SrNdCuS3 has a bandgap of 1.94 eV.

Li2Nd2Ti3O10 is a wide-gap material. Its bandgap is about 3.65 eV.

The bandgap of neodymium monosulfide (NdS) is 0 eV, as it is metallic.

The bandgap of Nd4InSbS9 is 2.12 eV.

With a bandgap of about 4.93 eV, holmium orthoniobate is a wide-gap material.

The accepted value for the bandgap of strontium metaniobate is around 4.18 eV.